Values from experiment

[experimental] V3Si (Pm-3n): Approximate largest Mn content x in V3-xMnxSi (Mn replacing V) up to which the A15 (beta-W) structure is kept; the lattice parameter decreases as x rises over this range: value = 0.5 Mn atoms per formula unit